Bi4Cl3IO4 ($E_g$ = 2.24 eV) is a semiconductor.

Consider SrIBr, which has a band gap of around 5.7 eV.

TeI (α) is characterized by a band gap of 1.32 eV.

Hg3Te2I2 and Ce3I(SiS4)2 have band gaps of 1.93 and 2.92 eV, respectively.

Tl4PbI6's band gap is 2.35 eV.